Al2(FeSi)3
Band gap: 0.18 eV

barium aluminum sulfide (BaAl2S4)
Band gap: 4.1 eV

Al8Fe4Np
Band gap: 0 eV

copper(I) tetrabromoaluminate
Band gap: 4.39 eV

silver aluminate (AgAlO2)
Band gap: 2.95 eV

cadmium thioaluminate (CdAl2S4)
Band gap: 4.2 eV

copper aluminum ditelluride
Band gap: 2.06 eV

beryllium aluminum oxide (BeAl2O4)
Band gap: 9.0 eV

Al2La
Band gap: 0 eV

CuAlGaO4
Band gap: 1.87 eV